Take the band gap of Zn2InGaO5 to be 3.23 eV.

Ag0.25Zn0.75 is a metallic conductor, and has no band gap.

The band gap of ZnSe0.5Te0.5 (2.3 eV) is narrower than that of Mn0.55Zn0.45GeN2 (2.6 eV).